Strontium magnesium tungstate (Sr2MgWO6) is characterized by a band gap of about 3.6 eV.

For strontium indium oxide, $E_g$ = 3.6 eV.

The band gap of SnS1.88Se0.12 (2.01 eV) is narrower than that of CsSnBr2Cl (2.1 eV).

It takes about 1.22 eV to lift an electron across the band gap of Pb0.8Sn0.2S.

For copper zinc tin selenide (Cu2ZnSnSe4), $E_g$ = 1.0 eV.